| Material | Eg (eV) |
|---|---|
| CeCd₃P₃ | 0.75 |
| Cu₃PS₃Se | 2.06 |
| silver orthothiophosphate (Ag₃PS₄) | 2.43 |
| indium monophosphide (InP) | 1.35 |